| Compound | Energy gap (eV) |
|---|---|
| Zn₂NCl | 3.21 |
| Cs2SnCl5.11Br0.89 | 4.42 |
| BaZn(TeO₃)Cl₂ | 4.48 |
| Cs₂SnCl₆ | 3.9 |
| Cs3Sb1.48Bi0.52Cl9 | 2.83 |
| CsMgCl₃ | 8.5 |
| C₁₈H₁₀Cl₂O₂S₂ | 2.08 |
| CeClO | 3.05 |
| Gd₂Cl₃ | 0.85 |
| Ca₂BN₂Cl | 3.99 |